The accepted value for the gap of In0.821Ga0.179As is approximately 0.54 eV. How wide is the gap in Zn0.9Ge0.9Ga0.2N2? It's 3.05 eV. The conduction band of In0.99Ga0.01As lies around 0.41 eV above its valence band. Take the gap of copper thiogallate to be around 2.43 eV. LiGa2Ir is a metal (E_g = 0 eV). The valence and conduction bands of Zn3GaInS6 are separated by 3.26 eV.